Band-gap energy
- Ba2SnS5: 2.38 eV
- Ba2As2S5: 2.02 eV